Some typical values of the band gap are 2.96 eV for V₂Zn₃O₈, 1.01 eV for Cu1.95Zn1.1Sn0.96Se4, 3.1 eV for Na₂ZnSnS₄, 3.35 eV for ZnO, 2.14 eV for SrZnSnSe₄, 1.15 eV for ZnGeAs₂, 2.48 eV for Zn0.05Cd0.95S, 1.86 eV for ZnLa₂Se₄, 3.4 eV for ZnPS₃ and 1.58 eV for Cd0.877Zn0.123Te.